EuCdGeS4 is a semiconductor. Its forbidden gap is 2.5 eV.

HgEuSnS4 ($E_g$ = 2.14 eV) is a semiconductor.

How wide is the forbidden gap in K2EuGeSe5? It's 1.84 eV.

It takes approximately 1.55 eV to lift an electron across the forbidden gap of EuCu2SnSe4.